The bandgap of Pt is 0 eV, as it is metallic.

How wide is the bandgap in K2PtI6? It's 1.36 eV.

Take the bandgap of Cs2PtBr6 to be around 1.88 eV.

Take the bandgap of PtS to be approximately 0.64 eV.

UPtGa is metallic, so its bandgap is 0 eV.

UPt2Ge2 is a metal, with no bandgap.